NpIr2 is metallic, so its forbidden gap is 0 eV. CeNiSi2 has no forbidden gap: it is a metal.